In the laboratory, Mn3CoSi0.5Ge0.5 (P213, 295 K) shows a unit cell of a = 6.32 Å.